Table 3. Band-gap energy of some solids
Material	$E_g$ (eV)
Li₂SrTa₂O₇	3.9
C₂₂H₂₂N₂O₂S₂	2.73
NiOOH	1.75
tin monoxide (SnO)	0.7